{"formula": "CaMg2Ni9 (R-3m)", "source": "experimental", "unit cell": "c = 23.787 Å"}